Ferrous orthotitanate is known to have a forbidden gap of 2.12 eV.

For Nb0.1Ti0.9, the forbidden gap is zero.

Ti0.997V0.003O2 is characterized by a forbidden gap of approximately 3.16 eV.

Titanium dihydride is a metal, with no forbidden gap.

The forbidden gap of Ti2AlC is 0 eV, as it is metallic.

The forbidden gap of Ti(SnO2)2 is 1.5 eV.

CaLa4Ti4O15 has a 3.79 eV forbidden gap.

Pb0.67La0.22TiO3 is a wide-gap material with a forbidden gap of 3.26 eV.

What is the forbidden gap of strontium orthotitanate (Sr2TiO4)? It is around 3.52 eV.

Consider K2La2Ti3O10, which has a forbidden gap of 3.6 eV.